Table 3. Band-gap energy of some solids
Material	Eg (eV)
V2PO5	0.48
EuNi2P4	0
TlSbP2Se6	1.68
LaPt3P	0